| Material | Bandgap (eV) |
|---|---|
| KTiNbO5 | 3.6 |
| CrNbO4 | 2.39 |
| HoNbO4 | 4.93 |
| PtNb | 0 |
| NbO2F | 3.2 |
| Nb21S8 | 0 |